Mn₃Ga
Band gap: 0 eV

Mn0.5Cd0.5S
Band gap: 2.24 eV

ytterbium manganite (YbMnO₃)
Band gap: 1.35 eV

Zn0.51Mn0.49Ga2Se4
Band gap: 2.38 eV